compound, source, value [1e-8 1/K^2]
"Ti (P6/mmm): Temperature slope b of the linear fit alpha_V = a + b*T (T in K, a = 6.5e-6 1/K) to the volumetric thermal expansion coefficient of omega-Ti held at 8.1 GPa; uncertainty 0.6e-8 1/K^2; positive means the coefficient rises on heating", experimental, 2.8